Some typical values of the band gap are 0 eV for GdMo6S8, 0.27 eV for tantalum nickel sulfide (Ta2NiS5), 2.0 eV for Ag2MnSnS4 and 1.1 eV for ditin trisulfide (Sn2S3).